Eg(lead bismuth oxybromide) = 2.47 eV. It takes around 4.13 eV to lift an electron across the bandgap of neodymium indate (NdInO3). Dicesium oxide has a bandgap of 2.0 eV. Gd3WO6Cl3 is a wide-gap material whose bandgap is 3.65 eV. Calcium pyroantimonate (Ca2Sb2O7) has a bandgap of approximately 4.02 eV. Lanthanum sesquioxide is known to have a bandgap of 6.0 eV. The conduction band of yttrium orthoniobate lies 4.4 eV above its valence band. How wide is the bandgap in CeTi2O6? It's 2.7 eV. The bandgap of BaCoSO is 1.3 eV. LiVCuO4 is a semiconductor. Its bandgap is approximately 2.15 eV.